Table 4. Energy gap of some solids
Material	E_g (eV)
LaIrSi3	0
iridium diphosphide (IrP2)	1.1
iridium triiodide (IrI3)	1.49
Ir3Th	0
UIr	0
IrZn2	0
Ti4Ir2O	0
Ca3Ir4Ge4	0
iridium	0
potassium iodide (KI)	6.2